Ba₂As₂S₅ is a semiconductor whose gap is 2.02 eV.

EuFe₂As₂ is a metallic conductor, and has no gap.

CdGeAs₂ is a semiconductor. Its gap is about 0.53 eV.

The accepted value for the gap of RhAs₂ is 1.15 eV.

ZnAs₂'s gap is approximately 0.92 eV.

CaPd₂As₂ has no gap: it is a metal.

NaAsS₂ is a semiconductor. Its gap is 2.23 eV.

The gap of CeRu₄As₁₂ is 0.1 eV.

Consider Ga0.917In0.083As0.079Sb0.921, which has a gap of approximately 0.62 eV.

The valence and conduction bands of GeAs are separated by 0.8 eV.